CsCdYSe₃
Forbidden gap: 2.54 eV

CsPbBr0.6Cl2.4
Forbidden gap: 2.79 eV

Cs₂SnAs₂Se₉
Forbidden gap: 1.45 eV

Cs₃Cu₂I₅
Forbidden gap: 3.8 eV